Measured properties

SrCrF4 (I4/mcm) | measured | unit cell a = 5.673 Å, c = 10.92 Å
CsGdZnTe3 (Cmcm, 153 K) | measured | unit cell a = 4.416 Å, b = 16.715 Å, c = 11.699 Å, 35.98 Å³ per atom